Table 6. Bandgap of some solids
Material	E_g (eV)
CsSnIBr₂	1.65
RbIO₃	4.0
Cs₂TiI₂Br₄	1.38
Ba1.764H2.529I	3.1
Tl₂TeI₆	1.47
Sb0.4Bi0.6SeI	1.34